For BaFe1.79Se3, $E_g$ = 0.3 eV.

For Cu1.1Al0.9Se1.9, the band gap is around 2.61 eV.